Experimental results

compound	value (measured) [muB]
SrCoO3 (Pm-3m): Saturation moment per formula unit in the ferromagnetic state (Co spins parallel, easy axis [111])	2.5
Fe3Se4 (C2/m, powder, 4.2 K): Magnitude of the ordered moment per Fe atom in the filled, vacancy-free Fe planes (nominal Fe3+ site, two per formula unit) of ferrimagnetic Fe3Se4 at 4.2 K; it is antiparallel to the moments in the vacancy-containing Fe planes	2.27
MnTe (P63/mmc, powder, 250 K): Ordered Mn moment of MnTe at 250 K under 0.3 GPa hydrostatic pressure: 3.26 +/- 0.08 muB, up from 3.12 muB at ambient pressure and 250 K (thermally reduced, not the saturation value)	3.26
Sm2MnNiO6 (P21/c, polycrystal, 5 K): Magnetic moment per Sm2NiMnO6 formula unit at 5 K and 70 kOe with 11.8% Ni/Mn antisite disorder (Ni on Mn sites paired with Mn on Ni sites); down from 5.56 muB at 3.8%	5.21
MnTe (P63/mmc, powder, 250 K): Ordered Mn moment of MnTe at 250 K under 1 GPa hydrostatic pressure: 2.93 +/- 0.07 muB, down from 3.12 muB at ambient pressure and 250 K (thermally reduced, not the saturation value)	2.93
InSb (F-43m, film, 10 K): Spin magnetic moment per substitutional Fe atom at 10 K in a 7 T field (not yet saturated), in InSb with 6% of the In replaced by Fe	2.6
Co4N (Pm-3m, film, 10 nm, 100 K): Site-averaged spin moment per Fe atom in Co3FeN (one Co in four replaced by Fe, spread over corner and face-centre sites) at 100 K, parallel to the Co moments	2.08
FeAgO2 (P63/mmc, powder, 5.5 K): Ordered Fe moment in the basal plane (along orthorhombic a, the short axis of the ellipse) in the incommensurate elliptical spiral of 2H-AgFeO2 at 5.5 K, which propagates within the triangular Fe planes	3.12
Mn3Ge (P63/mmc, powder): Ordered moment per Mn atom under 1 GPa of hydrostatic pressure, extrapolated to 0 K (up from 2.52 muB at ambient pressure)	2.86
YVO3 (Pnma, 10 K): Ordered V moment in the low-temperature orthorhombic Pnma (Pbnm) phase at 10 K, G-type antiferromagnetic along c; the reference for the monoclinic P21/c phase that exists between 77 and 200 K	1.72
FeAgO2 (P63/mmc, 1.5 K): Amplitude of the ordered Fe moment in the basal plane (along orthorhombic a, the short axis of the ellipse) in the elliptical proper-screw ground state of 2H-AgFeO2 at 1.5 K, which propagates within the triangular Fe planes	1.9
La(MnGe)2 (I4/mmm, 2 K): Ferromagnetic component (along c, uncertainty 0.39 muB) of the canted ordered Mn moment at 2 K in LaMn1.75Fe0.25Ge2, with 12.5% of the Mn replaced by Fe	1.34
Sr2Fe2O5 (Ima2): Size of the ordered moment per Fe3+ ion in the G-type antiferromagnetic state of Sr2Fe2O5 (every nearest Fe neighbour antiparallel); one value for octahedral and tetrahedral Fe, temperature not stated	4.5
TmAgGe (P-62m, in the basal plane, 2 K): magnetization per Tm induced at 2 K by a 70 kG field along the in-plane easy axis (crystal-field-limited plateau of non-collinear moments, not full saturation)	4.92
Fe3N (P6322, 4.2 K): Ordered moment per Fe atom in ferromagnetic ε-Fe3N at 4.2 K, from neutron diffraction (moments parallel, perpendicular to the c axis)	2.2
LaCo0.99Ni0.01O3 (R-3c, doped, perovskite, 1.8 K): dopant-induced moment per Ni at 7 T, undoped background subtracted	6
CrAs (Pnma, powder, 4 K): Ordered Cr moment in helimagnetic CrAs at ambient pressure and 4 K (unstrained reference of a hydrostatic-pressure series)	1.724
CrAs (Pnma, powder, 4 K): Ordered Cr moment in helimagnetic CrAs compressed by 0.88 GPa of hydrostatic pressure (not biaxial strain), at 4 K; 1.724 muB at ambient pressure	1
KMnF3 (Pm-3m, powder, 4.2 K): Ordered moment per Mn atom at 4.2 K in the G-type antiferromagnetic state (each Mn antiparallel to its six nearest Mn neighbours); at this temperature the F octahedra are slightly tilted, while the Mn atoms keep their cubic arrangement	5.06
Mn3SnC (Pm-3m, powder, 6 K): Ordered moment per Mn atom on the one of three Mn sites that is ferromagnetic (along [001]), in the non-collinear ferrimagnetic ground state with k = (1/2,1/2,0), at 6 K (uncertainty 0.4 muB)	0.7
FeSe (Cmme): Ordered moment per Fe atom in the pressure-induced stripe antiferromagnetic state at 1.72 GPa, 3-20 K (no magnetic order at ambient pressure)	0.11
YVO3 (Pnma): Total ordered V moment in the C-type antiferromagnetic monoclinic P21/c (P21/a) phase, above its 77 K transition from Pnma (not a low-temperature saturation value): upper end of the reported range of 1.05 to 1.11 muB	1.11
Fe3Si (Fm-3m): Ordered moment of an Fe atom on the A,C sites (4 Fe and 4 Si neighbours) in Fe3Si without Mn, the x = 0 reference of the Fe3-xMnxSi series	1.4
Ca2CoSi2O7 (P-421m, powder, 3.5 K): Ordered moment per Co atom at 3.5 K (Néel temperature about 6 K) in the collinear antiferromagnetic state with spins in the ab plane, from powder; uncertainty 0.2 muB	2.4